RuB₂
Band-gap energy: 0 eV

B₁₂As₂
Band-gap energy: 3.47 eV

Zr0.75Nb0.25B2
Band-gap energy: 0 eV

Mo₅SiB₂
Band-gap energy: 0 eV

Cd₁₂Ge₁₇B₈O₅₈
Band-gap energy: 4.27 eV

Ba₂B₅O₉Cl
Band-gap energy: 6.56 eV

Cr₃B₂
Band-gap energy: 0 eV

W₂B
Band-gap energy: 0 eV

CeRh₃B₂
Band-gap energy: 0 eV

KBe₂BO₃F₂
Band-gap energy: 8.43 eV